Bandgap
- BaHgSnSe4: 1.98 eV
- UCu2Sn: 0 eV
- Cu2ZnSn0.5Ge0.5S4: 1.94 eV
- Na2ZnSnS4: 3.1 eV
- K3Rb3Zn4Sn3Se13: 2.6 eV
- GeSnS3: 2.23 eV
- LiSn: 0 eV
- Li2SnTeO6: 4.0 eV
- SnSe: 0.9 eV
- KSnSb: 0.54 eV